| Material | E_g (eV) |
|---|---|
| Cu2.03Zn1.04Ge0.66Si0.31Se4 | 1.47 |
| Pb0.94Sn0.06Se0.94Te0.06 | 0.16 |
| FeSe₂ | 0.9 |
| Bi₂Se₃ | 0.27 |
| Ba₃In₂Ag₂Se₂O₅ | 1.44 |
| Ag₂SnSe₃ | 0.81 |
| Ag₂BaSnSe₄ | 1.42 |
| AgAlP₂Se₆ | 2.42 |
| Ga2Se1.2Te1.8 | 1.3 |
| Hg₃Se₂Br₂ | 2.22 |